Gadolinium cuprate (Gd2CuO4) is a semiconductor whose band gap is 1.41 eV.

Gd3Sc2Ga3O12 is an insulator whose band gap is about 6.4 eV.